Some typical values of the gap are 0 eV for LaSb2, 0.6 eV for AgSb0.3Bi2.7S5, 0 eV for Nb5Sb4 and 0.59 eV for Ba2Mn2Sb2O.